Experimental results

| composition | value [°C], lab-measured |
|---|---|
| BaTiO3 (P4mm): Ferroelectric Curie temperature (tetragonal to cubic) of BaTiO3 with 40% of Ba replaced by Sr, down from 125 °C without Sr | 2 |
| BaTiO3 (R3m, powder): Temperature of the transition from rhombohedral to orthorhombic ferroelectric order in pure BaTiO3, the Sr-free reference of a Ba1-xSrxTiO3 series | -80 |
| SrTiO3 (Pm-3m): Ferroelectric ordering (Curie) temperature of SrTiO3 with 20% of the Sr replaced by Pb; cubic and paraelectric above it | -60 |
| VO2 (P42/mnm, nanostructure): Rutile-to-monoclinic (V-V pairing, metal-insulator) transition temperature of stoichiometric VO2.00, mean of DSC heating and cooling peaks; the vacancy-free reference for oxygen-deficient VO1.95 (53.5 °C) | 63 |
| BeO (P63mc, powder): Temperature at which wurtzite (alpha) BeO transforms on heating to tetragonal P42/mnm (beta) BeO at ambient pressure (±7 °C); the reverse transition on cooling is about 20 °C lower | 2107 |
| BaTiO3 (R3m): Ferroelectric ordering temperature (diffuse, cubic to rhombohedral, permittivity maximum on cooling) with 20% of Ti replaced by Sn | -36 |
| KTaO3 (Pm-3m): Temperature of the orthorhombic-to-tetragonal transition between ferroelectric phases (12 K thermal hysteresis) in KTaO3 with 49% of the Ta replaced by Nb | 11 |
| Y2Si2O7 (C2/m, powder): Temperature of the first-order structural transition of Y2Si2O7 from the beta form (C2/m, stable below) to the gamma form (P21/c, stable above) at ambient pressure | 1445 |
| BaTiO3 (R3m): Temperature at which rhombohedral ferroelectric order gives way to orthorhombic on heating, with 7% of Ti replaced by Sn (-64 °C undoped) | 24 |
| SiO2 (P6222, powder): Temperature of the displacive alpha-beta quartz transition under a pressure of 2.5 GPa, below which beta-quartz distorts to alpha-quartz. Pressure raises it from about 573 °C at ambient pressure, by about 233.5 °C/GPa on average between 0.5 and 2.5 GPa | 1162 |
| BaTiO3 (Pm-3m): Ferroelectric Curie temperature (cubic paraelectric to tetragonal ferroelectric) of BaTiO3 with no Sr, the x = 0 reference of a Ba1-xSrxTiO3 series | 125 |
| BaTiO3 (R3m): Ferroelectric Curie temperature (rhombohedral to cubic) with 15% of Ti replaced by Sn (Curie point 130 °C undoped) | 10 |